KC6 is a metal, with no band gap. KHgAs has a 0.14 eV band gap. Consider K2Zn3Se4, which has a band gap of approximately 3.0 eV. The band gap of K4Ce2Ta10O30 (2.3 eV) is narrower than that of K2BaSnS4 (3.09 eV). The valence and conduction bands of KSb are separated by approximately 0.9 eV. The band gap of monopotassium phosphate (KH2PO4) is 7.0 eV. Consider KTaN2, which has a band gap of approximately 2.5 eV. Potassium hexabromotellurate(IV) exhibits a band gap of 2.17 eV. Potassium dithioferrate (KFeS2) is a narrow-gap material with a band gap of 0.35 eV.